Mg₃As₂ possesses a band gap of around 2.6 eV. K₇TaAs₄ is a semiconductor whose band gap is about 1.8 eV.